BT4 has a 3.7 eV gap.

Strontium nickel tungstate (Sr2NiWO6) exhibits a gap of around 3.17 eV.

For GeFe2O4, the gap is about 2.3 eV.

The conduction band of Ag2Ta4O11 lies approximately 3.9 eV above its valence band.